| Crystal | $E_g$ (eV) |
|---|---|
| Al0.08In1.92Se3 | 1.8 |
| LaAl3Au | 0 |
| VAl(TeO4)2 | 2.9 |
| Al5C3N | 2.2 |